Experimental results

[experimental] CuPd (Pm-3m, polycrystal): Approximate solubility limit of Sn in ordered B2 (CsCl-type) CuPd at 500 °C, as a share of all atoms, for the B2 phase with 43 at.% Pd and 55 at.% Cu in equilibrium with the fcc solid solution: value = 2 at.% Sn